Table 5. Band-gap energy of some solids
Material	$E_g$ (eV)
Sr₄Ta₂O₉	4.81
KSr₄B₃O₉	3.91
Sr₂FeMoO₆	0
SrBi₂O₆	1.93